Ba2TeO's band gap is 2.93 eV. The accepted value for the band gap of Cd0.99Be0.01Te is approximately 1.53 eV.